Band gap
- P₂Pd₃S₈: 2.12 eV
- Al0.25Ga0.25In0.5P: 2.25 eV
- KSrPS₄: 3.92 eV
- SrPd₂P₂: 0 eV
- In3As1.989P1.011: 0.7 eV
- AgZnPS₄: 2.76 eV